Reported measurements

NiS1.76Se0.24 (Pa-3, pyrite, 292 K) by measurement -> unit cell a = 5.72 Å